Measured properties

compound	unit cell (measured)
Lu0.3Y0.7VO4 (I41/amd, 295 K)	a = 7.08 Å, c = 6.282 Å
Ce2MgGe2 (P4/mbm)	a = 7.506 Å, c = 4.424 Å, 24.92 Å³ per atom
As2Ir (P21/c)	17.34 Å³ per atom
CsH (Fm-3m)	a = 6.376 Å, 32.40 Å³ per atom
C3H4O2N (P21/c, 296 K)	10.07 Å³ per atom
RbTaO3 (C2/m)	16.53 Å³ per atom
Cu3SbS4 (I-42m, nanostructure)	a = 5.381 Å, c = 10.715 Å
C12H10ClO (P-1, 293 K)	10.53 Å³ per atom
YbPt (Pnma)	a = 6.805 Å, b = 4.416 Å, c = 5.492 Å, 20.63 Å³ per atom
C15H12BrFN2O4 (P1, 100 K)	10.53 Å³ per atom
La2Se3O9 (Pnma, 300 K)	a = 8.419 Å, b = 14.227 Å, c = 7.072 Å, 15.13 Å³ per atom
Mg3BH3O3F3 (P63/m)	a = 8.861 Å, c = 3.102 Å, 8.11 Å³ per atom